What is the gap of Na6ZnSe4? It is around 3.0 eV. Pd4Se is a metallic conductor, and has no gap. Take the gap of Ba(CuSe)2 to be 1.63 eV. With a gap of approximately 1.41 eV, SnS0.34Se1.66 is a semiconductor. Pb0.6Ge0.4Se is a narrow-gap material whose gap is 0.4 eV. GaTe0.65Se0.35's gap is around 1.8 eV. The valence and conduction bands of Sn4Se3S are separated by approximately 0.94 eV. Na2In2GeSe6 is a semiconductor with a gap of about 2.47 eV. It takes 1.21 eV to lift an electron across the gap of GeS0.15Se0.85. Ba2ZnCu2(SeO)2 has a 2.22 eV gap.